Some typical values of the band gap are 2.09 eV for Ag7PbP3S12, 0.58 eV for Ag3AuTe2, 1.72 eV for silver tetraiodobismuthate, 1.68 eV for silver chromium dioxide (AgCrO2), 1.95 eV for Ag6PS5Br and 1.88 eV for Ag2BaSnS4.